The valence and conduction bands of CaLa₂Ti₃O₁₀ are separated by around 3.4 eV. The bandgap in Pb0.67La0.22TiO3 amounts to about 3.26 eV. Ti₅Ge₃ is a metal (E_g = 0 eV). What is the bandgap of Bi₆Fe₂Ti₃O₁₈? It is 2.5 eV.